By experiment, one obtains for ZnP2 (P43212, by ultrasound, on a single crystal) an elastic constant C12 of 30.8 GPa.
Measurements on Fe0.56Ni0.44 (Fm-3m) yield an elastic constant C12 of 137.2 GPa.
Measurements on MnAl2O4 (Fd-3m) yield an elastic constant C12 of 164.8 GPa.
By experiment, one obtains for C (Fd-3m, 300 K) an elastic constant C12 of 124 GPa.
Measurements on ZrSiO4 (I41/amd, 295 K) yield an elastic constant C12 of 68.1 GPa.
Measurements on Y3Al5O12 (Ia-3d, 295 K) yield an elastic constant C12 of 111.2 GPa.
Measurements on SrMoO4 (I41/a) yield an elastic constant C12 of 62 GPa.
Measurements on MgF2 (P42/mnm, 298 K) yield an elastic constant C12 of 90 GPa.
By experiment, one obtains for Si (Fd-3m, diamond cubic, 300 K) an elastic constant C12 of 63.9 GPa.
Measurements on Ni3Al (Pm-3m, 300 K) yield an elastic constant C12 of 147.9 GPa.
By experiment, one obtains for BaF2 (Fm-3m, at 300 K, by ultrasonic pulse echo, on a single crystal) an elastic constant C12 of 41.1 GPa.
By experiment, one obtains for Si(NiO2)2 (Pnma, 293 K) an elastic constant C12 of 113 GPa.